Laboratory data

| compound | value [× 10⁻¹¹ per Pa], experimental |
|---|---|
| Si (Fd-3m, 295 K): piezoresistance coefficient π11 (relative change of the resistivity along [100] per unit of tensile stress along [100]; positive means that it rises) of lightly doped n-type silicon, at room temperature | -102.2 |
| SiC (F-43m, film, 295 K): piezoresistance coefficient π12 (relative change of the resistivity along [100] per unit of tensile stress along [010]; positive means that it rises) of a p-type single-crystal 3C-SiC film on Si(100), at room temperature | -1.4 |